{"formula": "SrNbO3 (Pnma, film, 295 K)", "source": "lab-measured", "resistivity [μΩ cm]": 38}
{"formula": "Lu (P63/mmc, in the basal plane, 295 K)", "source": "lab-measured", "resistivity [μΩ cm]": 77}
{"formula": "Mn2AlB2 (Cmmm, polycrystal, 97.2% dense, 300 K)", "source": "lab-measured", "resistivity [μΩ cm]": 540}
{"formula": "ErAs (Fm-3m, film, 150 nm, 300 K)", "source": "lab-measured", "resistivity [μΩ cm]": 61}
{"formula": "TiN (Fm-3m, film, 54.4 nm, rocksalt, 300 K)", "source": "lab-measured", "resistivity [μΩ cm]": 16}
{"formula": "Mn3Sn (P63/mmc, in the basal plane, 300 K)", "source": "lab-measured", "resistivity [μΩ cm]": 230}
{"formula": "Nb (Im-3m, film, bcc, 295 K)", "source": "lab-measured", "resistivity [μΩ cm]": 19}
{"formula": "UIr (P21/c, 295 K)", "source": "lab-measured", "resistivity [μΩ cm]": 80}
{"formula": "Ca3PbN (Pm-3m, polycrystal, 295 K)", "source": "lab-measured", "resistivity [μΩ cm]": 500}
{"formula": "Ba(NiAs)2 (I4/mmm, in the basal plane, 295 K)", "source": "lab-measured", "resistivity [μΩ cm]": 70}
{"formula": "LuNi2B2C (I4/mmm, 300 K)", "source": "lab-measured", "resistivity [μΩ cm]": 47}
{"formula": "HfGe (Pnma, polycrystal, 293 K)", "source": "lab-measured", "resistivity [μΩ cm]": 160}
{"formula": "YbNi4P2 (P42/mnm, ceramic, tetragonal ZrFe4Si2 type, 300 K)", "source": "lab-measured", "resistivity [μΩ cm]": 120}
{"formula": "Ba2YCu3O7 (Pmmm, film, 200 nm, in the basal plane, 300 K)", "source": "lab-measured", "resistivity [μΩ cm]": 185}
{"formula": "NaAlGe (P4/nmm, anti-PbFCl type, tetragonal, in the basal plane, 300 K)", "source": "lab-measured", "resistivity [μΩ cm]": 300}
{"formula": "Fe3Si (Fm-3m, film, 21 nm, 295 K)", "source": "lab-measured", "resistivity [μΩ cm]": 41}
{"formula": "Cu2.79P (P63cm, 295 K)", "source": "lab-measured", "resistivity [μΩ cm]": 100}
{"formula": "LaBi (Fm-3m, 300 K)", "source": "lab-measured", "resistivity [μΩ cm]": 50}
{"formula": "RbEu(FeAs)4 (P4/mmm, in the basal plane, 295 K)", "source": "lab-measured", "resistivity [μΩ cm]": 230}
{"formula": "Re (P63/mmc, polycrystal, 273 K)", "source": "lab-measured", "resistivity [μΩ cm]": 17}
{"formula": "Ti2Te2P (R-3m, rhombohedral tetradymite type, in the basal plane, 300 K)", "source": "lab-measured", "resistivity [μΩ cm]": 114}
{"formula": "Sr(FeAs)2 (I4/mmm, in the basal plane, 295 K)", "source": "lab-measured", "resistivity [μΩ cm]": 430}
{"formula": "Nb3Sb (Pm-3n, 295 K)", "source": "lab-measured", "resistivity [μΩ cm]": 70}
{"formula": "PbAu2 (Fd-3m, 295 K)", "source": "lab-measured", "resistivity [μΩ cm]": 36}
{"formula": "LaB6 (Pm-3m, CaB6-type cubic, 300 K)", "source": "lab-measured", "resistivity [μΩ cm]": 8.9}
{"formula": "SrVO3 (Pm-3m, perovskite, 300 K)", "source": "lab-measured", "resistivity [μΩ cm]": 26}
{"formula": "FeRh4 (Fm-3m, 295 K)", "source": "lab-measured", "resistivity [μΩ cm]": 39}
{"formula": "Zr2SC (P63/mmc, ceramic, 99.2% dense, 211 MAX phase, hexagonal, 293.15 K)", "source": "lab-measured", "resistivity [μΩ cm]": 176}
{"formula": "Sr (Fm-3m, polycrystal, 293 K)", "source": "lab-measured", "resistivity [μΩ cm]": 13}
{"formula": "W (Im-3m, polycrystal, 293 K)", "source": "lab-measured", "resistivity [μΩ cm]": 5.3}
{"formula": "TiB2 (P6/mmm, 298 K)", "source": "lab-measured", "resistivity [μΩ cm]": 6.6}
{"formula": "Ta (Im-3m, film, 100 nm, alpha (body-centred cubic), 295 K)", "source": "lab-measured", "resistivity [μΩ cm]": 15}